Forbidden gap
- IrMo3: 0 eV
- K0.3MoO3: 0.15 eV
- AlMo3: 0 eV
- Mo0.91W0.09Te2: 0.98 eV
- Bi4MoWO12: 2.59 eV
- CaMg2AlN3: 3.54 eV